Pu has no energy gap: it is a metal.

The energy gap of PuC is 0 eV, as it is metallic.

PuPt2 has an energy gap of 0 eV. It is a metal.

PuB2C is metallic, so its energy gap is 0 eV.